KEuGeS4
Band gap: 1.71 eV

Sr2MnGe2O7
Band gap: 3.5 eV

Mg2GeSe4
Band gap: 2.02 eV

Ge0.825Sn0.175
Band gap: 0.38 eV

Ag2In2GeSe6
Band gap: 1.55 eV

Pb2GeSe4
Band gap: 1.42 eV